The band gap of CeIrAl4Si2 is 0 eV, as it is metallic.

YV2Al20 is a metal, with no band gap.

What is the band gap of AlTh2? It has none, as it is a metal.

Magnesium thioaluminate (MgAl2S4) ($E_g$ = 4.14 eV) is a wide-gap material.